Table 5. Band gap of some solids
Material	$E_g$ (eV)
OsNb	0
NaOsO3	0.1
Sb2Os	0.2
BaO3Os	0